Ca₃Rh₄Sn₁₃ has a band gap of 0 eV. It is a metal. Consider Ca₂Sb₂O₂S₃, which has a band gap of 2.36 eV. Ba₂CaWO₆ is a wide-gap material. Its band gap is about 3.6 eV. For CaPd₂Ge₂, the band gap is zero. The accepted value for the band gap of Ca₂Pb is about 0.46 eV. What is the band gap of Ca₅Al₂Sb₆? It is 0.5 eV. CaLiAu is a metallic conductor, and has no band gap. The band gap of CaAlSi is 0 eV, as it is metallic. Ca₃AlSb₃ is characterized by a band gap of 0.65 eV. What is the band gap of ZnCaOS? It is around 3.7 eV.